## SnPSe3 (P21/c): Ferroelectric Curie temperature (paraelectric P21/c to polar phase on cooling, second order) of SnPSe3 with 80% of the Se replaced by S; it rises with S content
Measured results
value: 300.93 K